Ge8Sb2Te11 possesses a band gap of around 0.58 eV. Consider Cu2GeS3, which has a band gap of about 1.59 eV. Consider GeS0.46Se0.54, which has a band gap of about 1.36 eV. It takes around 0.38 eV to lift an electron across the band gap of Ge0.825Sn0.175. Take the band gap of Na2MnGe2Se6 to be about 1.93 eV. La3Pd4Ge4 is metallic, so its band gap is 0 eV.